Reported measurements

- GeO2 (P3121, polycrystal, 100 K): Magnitude of the isotropic (contact) muon hyperfine constant, a measure of unpaired spin density at the nucleus, of neutral muonium (the light analogue of H) in the centre assigned to muonium trapped at an oxygen vacancy (H on an O site). Dilute limit, 100 K; opposite in sign to the dipolar term; the muon's value, not rescaled to the proton: value (experimental) 56 MHz
- InNi3 (P63/mmc, 295 K): Nuclear quadrupole interaction frequency e2Qq/h (magnitude, no sign given) of isolated 111Cd probe atoms at trace concentration in Ni3In at room temperature; it measures the local electric field gradient at the Cd atom's site: value (experimental) 13.8 MHz
- CaMoO4 (I41/a, 1.8 K): Axial zero-field splitting parameter b20 (= D) of the S = 7/2 spin of an isolated Gd3+ ion on the Ca site of CaMoO4 at 1.8 K, dilute limit (0.015 wt% Gd2O3 in the melt); negative means the Sz = ±7/2 states, with the moment along c, lie lowest: value (experimental) -2632 MHz